TaSe₂ is a metal, with no band gap.

Ta₂O₅ has a 4.0 eV band gap.

Cd₂Ta₂O₇'s band gap is about 3.35 eV.

For Ta₃PbS₆, the band gap is zero.

How wide is the band gap in BiTaO₄? It's 2.7 eV.

How wide is the band gap in K₃Ta₃Si₂O₁₃? It's about 4.1 eV.

Take the band gap of K₃Ta₂S₁₁ to be 2.21 eV.

The band gap is 5.1 eV in YTaO₄, against 4.6 eV in Sr₂Ta₂O₇.

The band gap of PRhTa is 0 eV, as it is metallic.